The bandgap of Al2O3 (sapphire) is approximately 9.0 eV. The bandgap of NiAl3 is 0 eV, as it is metallic. Al2Sc is a metal, with no bandgap. The bandgap in Cu1.1Al0.9Se1.9 amounts to about 2.61 eV.